Experimental results

composition	thermal conductivity of the isotopically enriched crystal (experimental) [W/(m K)]
BAs (F-43m, 295 K)	1500